- TmBi (Fm-3m): melting point (experimental) 2053 K
- Cu5Ca (P6/mmm): melting point (experimental) 1223 K
- LiGaSe2 (Pna21): melting point (experimental) 1119 K
- LuI3 (R-3): melting point (experimental) 1318 K
- Rb2LaBr5 (Pnma): melting point (experimental) 864 K
- LiCNO (R-3m): melting point (experimental) 748 K
- CsAgPSe3 (P21/c, powder): melting point (experimental) 867 K
- AuGa (Pnma): melting point (experimental) 734 K
- AgSbS2 (Fm-3m): melting point (experimental) 785 K
- C9H20 (Fmmm): melting point (experimental) 219.7 K
- CdSiP2 (I-42d): melting point (experimental) 1406 K
- NaCSeN (Pnma, powder): melting point (experimental) 546 K